Table 1. Bandgap of some solids
Material	Eg (eV)
CuGe2P3	0.9
Rb6(PS5)(P2S10)	2.3
CeCd3P3	0.75
Sn3PO5F	3.62
CdSnP2	1.17
KP15	1.8